Hf₃N₄ possesses a bandgap of 1.8 eV.

SrHfO₃'s bandgap is around 6.1 eV.

HfS₂ (Eg = 1.96 eV) is a semiconductor.

The bandgap of HfB is 0 eV, as it is metallic.

Hf₅Ge₃ has a bandgap of 0 eV. It is a metal.

How wide is the bandgap in HfS1.2Se0.8? It's around 1.66 eV.